{"formula": "SrAg2Si2 (I4/mmm, powder)", "source": "experimental", "unit cell": "a = 4.383 Å, c = 10.464 Å"}
{"formula": "Li3PO4 (Pmn21, powder)", "source": "experimental", "unit cell": "a = 6.13 Å, c = 4.87 Å"}
{"formula": "C14H10 (P21/c, powder, 295 K)", "source": "experimental", "unit cell": "b = 6.012 Å, c = 8.557 Å"}
{"formula": "Li2.4As0.4Se0.6 (Fm-3m)", "source": "experimental", "unit cell": "a = 6.077 Å"}
{"formula": "PH11C6N2O4 (Pnma, 296 K)", "source": "experimental", "unit cell": "a = 12.102 Å, b = 6.695 Å, c = 11.306 Å, 9.54 Å³ per atom"}
{"formula": "NaAu(IO3)4 (P1, 293 K)", "source": "experimental", "unit cell": "a = 5.479 Å, b = 7.045 Å, c = 8.195 Å"}
{"formula": "C8H6Br4 (P-1, 100 K)", "source": "experimental", "unit cell": "a = 4.354 Å, b = 7.367 Å, c = 8.714 Å"}
{"formula": "CaAl4O7 (C2/c, powder)", "source": "experimental", "unit cell": "a = 12.894 Å, b = 8.89 Å, c = 5.449 Å"}
{"formula": "Hg3H4S2O11 (C2/c)", "source": "experimental", "unit cell": "11.41 Å³ per atom"}
{"formula": "CsPO2F2 (Pnma)", "source": "experimental", "unit cell": "a = 8.437 Å, b = 6.796 Å, c = 8.06 Å"}
{"formula": "Tm2AlSi2 (Immm)", "source": "experimental", "unit cell": "a = 3.984 Å, b = 5.737 Å, c = 8.454 Å, 19.32 Å³ per atom"}
{"formula": "Pr2TeO2 (I4/mmm)", "source": "experimental", "unit cell": "a = 4.056 Å, c = 12.858 Å, 21.16 Å³ per atom"}